RuSiTa is a metal, with no forbidden gap. RuS1.96 is a semiconductor whose forbidden gap is around 1.38 eV. YB₂Ru₃ is metallic, so its forbidden gap is 0 eV. RuGa₂ has a 0.42 eV forbidden gap. RuSb₂ has a forbidden gap of around 0.3 eV. Zr₂Ru₃Si₄ is a metal, with no forbidden gap.